Take the energy gap of Cs₂SnCl₆ to be about 3.9 eV. SrSnP has no energy gap: it is a metal. Cs₂Sb₂Sn₃S₁₀ is a semiconductor. Its energy gap is 2.34 eV. AgGaSnSe₄ has an energy gap of 1.7 eV. For Ga₄SnS₇, $E_g$ = 3.1 eV. $E_g$(Li₂BaSnS₄) = 3.07 eV.